Band gap
- AlNiU: 0 eV
- Al2S3: 4.1 eV
- CsAl0.33W1.67O6: 3.5 eV
- LaAlO3: 5.6 eV
- Al2Ru: 0.3 eV
- Si4Al2O2N6: 6.2 eV